Measured properties

| composition | value [K], measured |
|---|---|
| Lu(FeO2)2 (R-3m): Neel temperature (approximate) for long-range order of the Fe spins along c: each Fe-O bilayer is ferrimagnetic (up-up-down), and the bilayers' net moments stack antiferromagnetically in zero field, or parallel in a field along c | 240 |
| Ba2Y(CuO2)4 (Cmmm, polycrystal): Superconducting transition temperature (onset of the resistance drop) of YBa2Cu4-xLixO8 with x = 0.05 Li in place of Cu, down from 83 K without Li | 75 |
| V2O3 (R-3c): Néel temperature with V vacancies, V2-yO3 with y = 0.015 (down from 170 K at y = 0): first-order transition on cooling from the corundum paramagnetic metal to the monoclinic antiferromagnetic insulator | 55 |
| Cr2WO6 (P42/mnm, powder): Néel temperature of Cr2WO6: long-range three-dimensional antiferromagnetic order of the Cr spins sets in below it (lambda anomaly in the specific heat) | 44.9 |
| Sr3NbFe3(SiO7)2 (P321, polycrystal): Néel temperature of Sr3NbFe3Si2O14, the transition on cooling from the paramagnet to antiferromagnetic (spiral) order of the Fe3+ moments | 25 |
| Ca(FeAs)2 (I4/mmm, powder): Einstein temperature of the Fe-As bond vibration in CaFe2As2 with 5% of the Fe replaced by Co, up from 310 K in the undoped crystal (the bond stiffens) | 337 |
| MgB2 (P6/mmm, polycrystal): Fall of the superconducting transition temperature when 10% of Mg (nominal) is replaced by Zn, relative to an undoped Mg-deficient sample (positive = lower Tc) | 0.2 |
| Fe5Si3 (P63/mcm): Approximate ferromagnetic Curie temperature of Fe5Si3 with no Mn, the end member of the Mn-substituted series | 370 |
| TiPd (Pm-3m): Martensite start temperature Ms of equiatomic TiPd: on cooling, the cubic CsCl-type (B2) phase begins to transform to orthorhombic B19 (Pmma), the low-temperature phase | 783 |
| CeIn5Rh (P4/mmm): Néel temperature of the incommensurate helical antiferromagnetic order with 43% of Rh replaced by Co (3.8 K undoped) | 3.4 |
| CrGeTe3 (R-3): Ferromagnetic transition temperature of the bulk crystal in a 0.075 T perpendicular field (approximate), the thick limit for few-layer sheets | 68 |
| In (I4/mmm, polycrystal): superconducting transition temperature of In with 4.000 at.% Sn (pure In: 3.40 K) | 3.738 |
| EuO (Fm-3m): Ferromagnetic Curie temperature of Eu1-xBaxO with x = 0.116 of the Eu replaced by Ba (pure EuO: 69 K) | 56.5 |
| VO2 (P42/mnm, polycrystal): Temperature, on heating, of the transition from the V-V dimerised monoclinic (M2) phase to rutile with 20% of V replaced by Ti; up from 342 K (M1 to rutile) in pure VO2 | 367 |
| Ca (Fm-3m): Measured temperature of the fcc to bcc transition of calcium at ambient pressure (fcc stable below, bcc above) | 716 |
| BaTiO3 (Amm2): Transition temperature between orthorhombic and rhombohedral ferroelectric order (lower limit of the orthorhombic phase) in BaTiO3 with Fe on the Ti site. This is the temperature itself, not a shift; one value is reported for both 0.075 and 0.3 at% Fe crystals, with no undoped value given | 198 |